Table 4. Band gap of some solids
Material	$E_g$ (eV)
MgNb₂O₆	4.2
TlMo₆O₁₇	0
Ti0.997V0.003O2	3.16
Ce₂TeO₂	2.1
SrAl₁₂O₁₉	7.6
BiOBr0.125I0.875	1.75